Values from experiment

[experimental] ZnO (P63mc): Ionisation energy of the shallow donor formed by hydrogen on an oxygen site (H_O) in ZnO, i.e. the depth of its level below the conduction-band minimum, at trace hydrogen content: value = 47 meV
[experimental] InSe (R3m, film, 6 layers, 4.5 K): Depth (about 120 meV) of the defect-bound exciton emission D0 below the exciton line X0' in six-layer gamma-InSe at 4.5 K; positive means the defect emission lies lower in energy. The authors assign the defect to native Se-vacancy donors, by comparison with calculated levels below the conduction band minimum: value = 120 meV